Task: give the experimental result for Y10RuAl3 (P63/mmc, 293 K).
Answer: unit cell a = 9.589 Å, c = 9.594 Å

Q: What unit cell has been measured for Na4BeAlSi4ClO12 (I-4, 338 K)?
A: a = 8.626 Å, c = 8.856 Å, 14.33 Å³ per atom.

Task: give the experimental result for CeSI (Pbca).
Answer: unit cell a = 7.05 Å, b = 14.35 Å, c = 7.33 Å, 30.90 Å³ per atom

Q: What unit cell has been measured for BaFe2As2 (Fmmm, powder, orthorhombic low-temperature phase, 20 K)?
A: a = 5.615 Å, b = 5.574 Å, c = 12.945 Å.

Q: What unit cell has been measured for NbFeB (P-62m)?
A: a = 6.015 Å, c = 3.222 Å, 11.22 Å³ per atom.

Q: What unit cell has been measured for NaSb (P21/c)?
A: a = 6.8 Å, b = 6.34 Å, c = 12.48 Å.

Task: give the experimental result for Na2SrP2H16S6O8 (C2/c, 223 K).
Answer: unit cell 12.73 Å³ per atom

Task: give the experimental result for LiNi0.45Al0.05Co0.5O2 (R-3m).
Answer: unit cell a = 2.842 Å, c = 14.132 Å

Q: What unit cell has been measured for Mg1.04Cr1.96O4 (Fd-3m, 295 K)?
A: a = 8.327 Å.

Q: What unit cell has been measured for LiMn2O4 (Fd-3m, powder)?
A: a = 8.246 Å.

Task: give the experimental result for USnRh (P-62m, powder, 85 K).
Answer: unit cell a = 7.358 Å, c = 3.983 Å

Q: What unit cell has been measured for Rb2LuSi4O10F (P21/m, 298 K)?
A: 15.16 Å³ per atom.

Q: What unit cell has been measured for VPb2O2F5 (P-1, 100 K)?
A: 14.36 Å³ per atom.

Task: give the experimental result for Pr4Fe2InGe4 (C2/m, 173 K).
Answer: unit cell a = 16.009 Å, b = 4.324 Å, c = 7.228 Å

Task: give the experimental result for SrMg2 (P63/mmc).
Answer: unit cell c = 10.451 Å

Q: What unit cell has been measured for Sm2O2S (P-3m1, powder)?
A: c = 6.715 Å.